Some typical values of the band gap are 0.22 eV for indium monotelluride, 1.3 eV for manganese monotelluride (MnTe), 2.42 eV for CoTeO₄, 1.4 eV for CuTeBr, 3.9 eV for Ca₂CdTeO₆, 5.9 eV for BaTeH₂(OF₂)₂, 3.0 eV for K₂ZnTe₂, 0.7 eV for RhTeCl, 0 eV for chromium(II) telluride (CrTe) and 1.45 eV for ThTeO.